The accepted value for the band gap of barium monoxide is 4.0 eV.

Ba5(BO3)3F has a 5.3 eV band gap.

The accepted value for the band gap of Ba2SnS3F2 is around 3.21 eV.

The band gap of Ba3SiSe5 is about 2.58 eV.

For BaFe4As12, the band gap is zero.

The band gap in BaZnSnSe4 amounts to 1.88 eV.